Some typical values of the energy gap are 3.6 eV for La2Mo3O12 and 3.5 eV for KBa2Ta3O10.